Experimental results

- RbEuFe4As4 (P4/mmm, powder, tetragonal 1144 type, 300 K): B0', third-order Birch-Murnaghan fit of low-pressure tetragonal phase: value (experimental) 4.1 1
- NiWO4 (P2/c, powder, monoclinic wolframite): K0': value (experimental) 5.5 1
- MgO (Fm-3m, ceramic, rock salt, 300 K): pressure derivative of adiabatic bulk modulus at ambient conditions: value (experimental) 4.27 1
- YB6 (Pm-3m): Contribution of the low-energy yttrium vibration to the transport electron-phonon coupling constant under hydrostatic pressure of 28 kbar, down from 0.9 at ambient pressure, inferred from a Bloch-Grüneisen fit to the measured resistivity: value (experimental) 0.76 1
- N2 (Pa-3): Approximate mode Grüneisen parameter, -dln(frequency)/dln(volume), of the infrared-active lattice mode of solid α-N2 near 50 cm-1 (positive: the frequency rises on compression); a rough experimental estimate, given as about 3: value (experimental) 3 1
- Ir (Fm-3m, powder, fcc, 300 K): B0', third-order Birch-Murnaghan fit: value (experimental) 3.1 1
- Cu (Fm-3m): Fractional change of resistivity per unit elastic strain, (dρ/ρ)/dε, of a copper wire 0.258 mm in diameter under uniaxial (not biaxial) tension, with the current along the pull and the change of shape taken off; positive means that stretching raises the resistivity (thinner wires gave less, down to 0.90): value (experimental) 1.6 1
- Si (Fd-3m, 295 K): elastoresistivity coefficient m44 (off-diagonal resistivity, as a fraction of the unstressed resistivity, per unit of engineering shear strain in the cube axes) of n-type silicon, at room temperature: value (experimental) -10.8 1
- WS2 (P63/mmc, few layer): dimensionless phonon shear deformation potential of the E2g Raman mode, from E2g+/E2g- splitting under uniaxial strain: value (experimental) 0.56 1
- SnO2 (P42/mnm): Mode Grüneisen parameter, -dln(frequency)/dln(volume), of the B2g Raman mode (774 cm-1, the highest) of rutile SnO2 under pressure up to 14 GPa; positive means the mode stiffens under compression: value (experimental) 1.49 1
- BaClF (P4/nmm, powder, along c, 295 K): Pressure derivative of the c-axis linear modulus Bc = -dP/dln(c) (positive: the axis stiffens under compression), from a Murnaghan-type fit up to about 21 GPa at room temperature with Bc = 139 GPa; uncertainty 4: value (experimental) 10 1
- TiN (Fm-3m, powder): Mode Grüneisen parameter (-dln(frequency)/dln(volume)) of the longitudinal acoustic (LA) band in the Raman spectrum of rock-salt TiN, compressed up to about 60 GPa; positive means the frequency rises under compression; uncertainty 0.15: value (experimental) 0.54 1
- Sm2Ir2O7 (Fd-3m, powder, pyrochlore, 300 K): K', third-order Birch-Murnaghan: value (experimental) 3.81 1
- ZrSiO4 (I41/amd, zircon, 300 K): K'0T, third-order Birch-Murnaghan fit to P-V data: value (experimental) 4.76 1
- SrClF (P4/nmm, in the basal plane, 77 K): EPR g factor (magnetic moment in Bohr magnetons per unit spin), field perpendicular to c, of a trace O- impurity ion in X-irradiated SrFCl at 77 K. This ion sits on a Cl site, not an F site; O- on an F site was not reproducibly found. The free-electron value is 2.0023: value (experimental) 2.0602 1
- Re2P (Pnma, powder): B0', quoted experimental value: value (experimental) 6.7 1